Band gap
- Cu2CdSnSe4: 0.94 eV
- Tl2Sn(AsSe3)2: 1.08 eV
- Sn3Se5S: 1.41 eV
- Mn3Sn: 0 eV